Ce₃Sb₄Au₃ is a narrow-gap material with a bandgap of 0.07 eV. The valence and conduction bands of Cs2NaY0.997Ce0.003Br6 are separated by about 6.16 eV. CeNi₉Si₄ is metallic, so its bandgap is 0 eV. The accepted value for the bandgap of Ce₃Pt₃Sb₄ is approximately 0.08 eV.